Values from experiment

- ScF3 (Pm-3m, 295 K): linear thermal expansion coefficient (experimental) -8 10⁻⁶/K
- Si3N4 (Fd-3m, powder, cubic spinel (c-Si3N4), 300 K): linear thermal expansion coefficient (experimental) 3.2 10⁻⁶/K
- MgSO4 (Pnma, powder, along a, 300 K): linear thermal expansion coefficient (experimental) 2.5 10⁻⁶/K
- K (Im-3m, 295 K): linear thermal expansion coefficient (experimental) 83 10⁻⁶/K
- LiInS2 (Pna21, orthorhombic wurtzite-type (beta-NaFeO2 type), along b, 293 K): linear thermal expansion coefficient (experimental) 16 10⁻⁶/K
- RbCl (Fm-3m, powder, 293 to 463 K): linear thermal expansion coefficient (experimental) 38 10⁻⁶/K
- EuVO4 (I41/amd, powder, 303 to 1173 K): linear thermal expansion coefficient (experimental) 6.2 10⁻⁶/K
- Al1.044Ni0.904Pt0.048 (Pm-3m, 293 to 473 K): linear thermal expansion coefficient (experimental) 13 10⁻⁶/K